Consider Cs2AgF4, which has an energy gap of 2.2 eV.

Silver(II) fluoride (AgF2) ($E_g$ = 2.2 eV) is a semiconductor.

Indium fluoride (InF3) exhibits an energy gap of 8.2 eV.

For niobium dioxyfluoride, the energy gap is about 3.2 eV.

The energy gap of disilver fluoride is 0 eV, as it is metallic.

$E_g$(bismuthyl fluoride) = 3.6 eV.